The conduction band of gallium(III) phosphide (GaP) lies 2.26 eV above its valence band.

For Ga0.75In0.25Sb, the energy gap is 0.5 eV.

Ga0.2In0.8P's energy gap is 1.54 eV.

The conduction band of Zn₃Ga₂Te₆ lies about 1.53 eV above its valence band.